Table 9. Band gap of some solids
Material	E_g (eV)
Ba4In8Sb16	0.1
Tl2In2SeS3	2.19